For Ce3PtIn11, the band gap is zero.

The band gap of CeMg2Cu9 is 0 eV, as it is metallic.